Experimental results

## MgSiO3 (Pnma): Molar volume at x = 1 of the straight line fitted to measured ambient volumes of Mg(1-x)Fe(x)SiO3 perovskite, Fe2+ replacing Mg (extrapolated from Mg-rich samples; pure MgSiO3 is 24.447 cm3/mol, so Fe expands the cell)
Experimental results
value: 25.339 cm3/mol

## SiO2 (Cc, 298.15 K): Molar volume of SiO2 as rutile-type stishovite at 298.15 K and 1 bar, against 26.53 cm3/mol for low tridymite in the same table; changing tridymite to stishovite shrinks the volume by 47.2%
Experimental results
value: 14.01 cm3/mol

## YVO4 (I41/amd): Decrease in the molar volume of YVO4 from zircon (I41/amd) to scheelite (I41/a) (zircon minus scheelite; the density rises from 4.24 to 4.74 g/cm3)
Experimental results
value: 5.07 cm3/mol